How wide is the band gap in trilithium bismuthide? It's 0.7 eV. The band gap in LiMgP amounts to about 2.43 eV. How wide is the band gap in lithium iodide (LiI)? It's 6.1 eV. The band gap in Li0.2Zn0.8Ge1.2Ga0.8N3 amounts to around 3.16 eV. Lithium bromide (LiBr) is an insulator with a band gap of 7.6 eV. Take the band gap of Li₂PdO₃ to be approximately 2.29 eV.